| Crystal | $E_g$ (eV) |
|---|---|
| YbNbO₄ | 4.9 |
| GdCrO₃ | 3.21 |
| VMoO₅ | 1.6 |
| KPb₂C₂O₆F | 3.9 |
| DyOCl | 5.72 |
| Sr₂NiWO₆ | 3.17 |
| Bi₃O₄Cl | 2.8 |
| C₄H₈N₂O₃ | 4.95 |
| Gd₂SO₂ | 4.6 |
| Lu₃Al₅O₁₂ | 7.0 |